BaPd(IO3)4 is a semiconductor whose gap is 1.97 eV.

Caesium iodide (CsI) has a gap of approximately 6.2 eV.

Another example is Cs2Sn2Br3I3, with a gap of about 1.56 eV.

Potassium hexaiodoplatinate(IV) (K2PtI6) exhibits a gap of 1.36 eV.

Antimony sulphoiodide (SbSI) possesses a gap of 1.84 eV.

Rb2Au2I6 is a semiconductor with a gap of 1.11 eV.